Measured properties

| formula | value [eV per atomic percent O], experimental |
|---|---|
| ZnSe (F-43m, 295 K): Approximate decrease of the band gap of ZnSe1-xOx per 1% of Se replaced by O, for x from 0 to 0.0135 (positive means the gap narrows) | 0.1 |